Measured properties

Experiments find that MgFeBO4 (Pnma, 296 K) has a unit cell of b = 3.115 Å.
Experiments find that KUO3 (Pm-3m, powder) has a unit cell of a = 4.293 Å.
Experiments find that Cs3In3P4O16 (C2/c, 293 K) has a unit cell of 15.79 Å³ per atom.
Experiment gives CrSbO4 (P42/mnm) a unit cell of a = 4.577 Å.
Experiment gives Eu2GeSe4 (P21, 295 K) a unit cell of a = 6.922 Å, b = 7.054 Å, c = 8.367 Å.
Experiments find that InCuSeS (I-42d) has a unit cell of a = 5.648 Å, c = 11.357 Å.
Experiments find that RbGa3Se2O6F6 (P63mc, 293 K) has a unit cell of a = 7.171 Å, c = 11.711 Å, 14.49 Å³ per atom.
Experiment gives BAs (F-43m, zinc blende) a unit cell of a = 4.778 Å.
Experiments find that KLiSO4 (P63) has a unit cell of a = 5.142 Å, c = 8.634 Å, 14.12 Å³ per atom.
Experiments find that Co0.5Mn0.5B (Pnma) has a unit cell of a = 5.48 Å, b = 2.97 Å, c = 4.06 Å.
Experiments find that ErAl9Ni3 (R32) has a unit cell of a = 7.272 Å, c = 27.346 Å, 16.05 Å³ per atom.
Experiments find that Rh0.657Pt0.343 (Fm-3m) has a unit cell of a = 3.845 Å.
Experiments find that DyNiSi (Pnma, polycrystal, 295 K) has a unit cell of a = 6.854 Å, b = 4.152 Å, c = 7.159 Å.
Experiments find that K2PHO4 (Pna21, 300 K) has a unit cell of a = 22.535 Å, b = 10.322 Å, c = 5.923 Å, 14.35 Å³ per atom.
Experiments find that C7H10O4S2 (Cc, 298 K) has a unit cell of 10.67 Å³ per atom.
Experiment gives RbCeSe2 (R-3m, 153 K) a unit cell of a = 4.387 Å, c = 23.656 Å.
Experiment gives AlN (F-43m, film) a unit cell of a = 4.373 Å.
Experiments find that MnCu2GeS4 (Pmn21, 293 K) has a unit cell of a = 7.635 Å, b = 6.527 Å, c = 6.244 Å.
Experiment gives Ba3CoSb2O9 (P63/mmc) a unit cell of a = 5.853 Å, c = 14.445 Å, 14.29 Å³ per atom.
Experiment gives YbVO4 (I41/amd) a unit cell of a = 7.04 Å, c = 6.23 Å, 12.87 Å³ per atom.
Experiment gives BaNiO3 (P63/mmc, powder) a unit cell of a = 5.625 Å, c = 4.82 Å.
Experiments find that MnO2 (Pnma) has a unit cell of a = 9.323 Å, b = 2.848 Å, c = 4.453 Å, 9.85 Å³ per atom.
Experiments find that C6Cl4O2 (P21/c, 100 K) has a unit cell of a = 8.575 Å, b = 5.69 Å, c = 8.7 Å.
Experiments find that C (P63/mmc, monolayer, graphene monolayer (honeycomb)) has a unit cell of a = 2.463 Å.
Experiments find that LiMgBN2 (I4/mmm) has a unit cell of a = 3.798 Å, c = 8.916 Å.
Experiment gives PbSe0.611S0.389 (Fm-3m) a unit cell of a = 6.048 Å.
Experiments find that LaIrGe3 (I4mm, 300 K) has a unit cell of a = 4.434 Å.
Experiments find that Er0.5Gd0.5VO4 (I41/amd, 298 K) has a unit cell of a = 7.147 Å, c = 6.306 Å.
Experiment gives Ba17Al3O7 (P42/ncm) a unit cell of a = 14.808 Å, c = 18.862 Å, 38.30 Å³ per atom.
Experiments find that Li2Mn3CoO8 (Fd-3m) has a unit cell of a = 8.146 Å.
Experiment gives Gd2Hf2O7 (Fd-3m, powder, ordered cubic pyrochlore) a unit cell of a = 10.49 Å.
Experiments find that BaAg2GeSe4 (I222) has a unit cell of a = 7.058 Å, b = 7.263 Å, c = 8.253 Å.